For BiCuOS0.5Se0.5, the forbidden gap is around 0.89 eV.

LaFS0.81Se0.19 ($E_g$ = 2.53 eV) is a semiconductor.

With a forbidden gap of around 2.88 eV, Y3GaS6 is a semiconductor.

The conduction band of Zn3GaInS6 lies 3.26 eV above its valence band.